| Compound | Eg (eV) |
|---|---|
| NbNi2Sn | 0 |
| LaMgNi4 | 0 |
| lithium nickel phosphate (LiNiPO4) | 5.1 |
| HoNi0.92Sb | 0.15 |